LiBa₂InS₄
Band gap: 3.05 eV

LiEuPSe₄
Band gap: 2.0 eV